GeO2 (rutile) is a wide-gap material. Its bandgap is 4.68 eV.

The valence and conduction bands of lanthanum rhodium oxide (LaRhO3) are separated by 1.6 eV.

$E_g$(LSO (Lu2SiO5)) = 6.6 eV.

For Nd3WO6Cl3, $E_g$ = 3.66 eV.